{"formula": "Na2IrO3 (C2/m, powder): Potential against Na metal at which Na is removed from Na2IrO3 on the first charge; positive means removal costs energy (eV per Na moved to Na metal). It is the plateau from Na2IrO3 to NaIrO3, which starts as a Na-deficient solid solution and then becomes two-phase with a change of layer stacking, so it is not an isolated-vacancy value", "source": "experimental", "value [V vs Na+/Na]": 2.7}